ZnTm₂S₄
Forbidden gap: 3.6 eV

HfZn₂
Forbidden gap: 0 eV

ZnSb
Forbidden gap: 0.56 eV

CsZnHoTe₃
Forbidden gap: 2.12 eV

K₂Zn₃S₄
Forbidden gap: 3.7 eV

Zn0.9Mn0.1Ga2Se4
Forbidden gap: 2.34 eV

Sr2Ni0.8Zn0.2TeO6
Forbidden gap: 3.76 eV

Zn₂Te₃O₈
Forbidden gap: 3.75 eV

Zn₂NF
Forbidden gap: 2.8 eV

ZnDy₂S₄
Forbidden gap: 3.1 eV